The conduction band of KMnCuTe2 lies about 0.95 eV above its valence band.

The band gap in MnPS3 amounts to approximately 3.0 eV.